Mo4P3 is a metal, with no bandgap.

SnP2S6 possesses a bandgap of approximately 2.3 eV.

FePSe3 is a semiconductor. Its bandgap is around 1.3 eV.

W3P is a metallic conductor, and has no bandgap.

What is the bandgap of MoNiP? It has none, as it is a metal.

Consider B6P, which has a bandgap of 3.3 eV.

OsP4 is a narrow-gap material whose bandgap is about 0.4 eV.

It takes about 5.16 eV to lift an electron across the bandgap of Ca5(PO4)2(SiO4).

Cd4P2Cl3 has a 2.21 eV bandgap.

AsP (E_g = 0.23 eV) is a narrow-gap material.